For RbCuTeS₃, Eg = 1.95 eV. Take the band gap of Cu0.635Ga0.62Ge0.375S2 to be around 2.29 eV. Another example is LiEuAsS₃, with a band gap of 2.0 eV. SrLaCuS₃ is a semiconductor whose band gap is around 1.86 eV. How wide is the band gap in BaCu₃InS₄? It's approximately 2.02 eV. For UAsS, the band gap is zero.